Measured properties

[lab-measured] CuSO4 (Pnma, at 589 nm, middle principal value): refractive index = 1.7
[lab-measured] Al0.279Ga0.721N (P63mc, at 750 nm, along c): refractive index = 2.3
[lab-measured] Tl2SiF6 (Fm-3m, powder, at 589 nm): refractive index = 1.5
[lab-measured] CsClO3 (R3m, powder, at 589 nm, in the basal plane): refractive index = 1.6